Table 6. Band-gap energy of some solids
Material	E_g (eV)
Fe5SiB2	0
dinickel boride (Ni2B)	0